It takes about 3.26 eV to lift an electron across the forbidden gap of Zn0.95Mg0.05O.

Magnesium silicon nitride is an insulator whose forbidden gap is around 5.6 eV.

LaMgNi4 is a metal ($E_g$ = 0 eV).

Tristrontium magnesium disilicate (Sr3MgSi2O8) is known to have a forbidden gap of around 5.96 eV.

MgEr2S4's forbidden gap is 2.38 eV.

Sr2Mg(BO3)2 is characterized by a forbidden gap of 7.21 eV.